| Compound | Band gap (eV) |
|---|---|
| CdCr2Se4 | 1.3 |
| CrVO4 | 2.6 |
| YCrB4 | 0.2 |
| BaCrO4 | 2.63 |
| Cr2B5 | 0 |
| Cr2O3 | 3.4 |
| CrI3 | 1.2 |
| CrSbSe3 | 0.7 |
| Cr5Ru3 | 0 |
| CrSb2 | 0.16 |